SrGa₂S₄'s band gap is around 4.4 eV. E_g(CsLaGeS₄) = 3.6 eV. ScCuS₂ is known to have a band gap of 2.05 eV. Going from SrTb₂S₄ to CsInSnS₄, the band gap rises from 2.88 eV to 2.92 eV. For K₂Na₂Sn₃S₈, the band gap is around 2.38 eV.